It takes approximately 3.24 eV to lift an electron across the bandgap of Bi₂Ti₄O₁₁. Sb₂PbO₆ exhibits a bandgap of 3.54 eV. Consider Ca₆SiGeO₂, which has a bandgap of around 0.84 eV. What is the bandgap of Bi₁₂GeO₂₀? It is approximately 3.25 eV. Ta₂O₅ is a wide-gap material. Its bandgap is 4.0 eV. The bandgap of TiOCl is 1.8 eV.